| Crystal | E_g (eV) |
|---|---|
| Cu0.88Ag0.1InTe2 | 0.96 |
| Rb₂Ag₂GeSe₄ | 1.83 |
| Ag₃AuSe₂ | 0.9 |
| AgH₃C₄IN | 2.92 |
| AgAlSe₂ | 2.55 |
| Ag₂Te | 0.06 |